{"formula": "MnNi (P4/mmm, film, 300 K): Approximate thickness at which (001)-oriented equiatomic NiMn films on out-of-plane magnetised Ni/Cu3Au(001) are already antiferromagnetic at room temperature (the thinnest film studied, so an upper limit on the critical thickness); the antiferromagnetic ordering temperature rises with thickness. Inferred from the raised coercivity of the Ni underlayer", "source": "measured", "value [monolayers]": 7}
{"formula": "Co (P63/mmc, film): Approximate thickness above which a bare Co film on Ir(111) is magnetised in the plane; the easy axis is perpendicular in films of up to about 4 monolayers", "source": "measured", "value [monolayers]": 6}